Cs₂LiYCl₆ is an insulator. Its bandgap is about 7.5 eV. Another example is Cs₂SnP₂Se₆, with a bandgap of about 2.06 eV.